Ga₂GeSnSe₆ (E_g = 1.98 eV) is a semiconductor. Going from Ga0.917In0.083As0.079Sb0.921 to SrGa₂Te₄, the bandgap rises from 0.62 eV to 0.93 eV. How wide is the bandgap in Ga0.2In0.8P? It's 1.54 eV.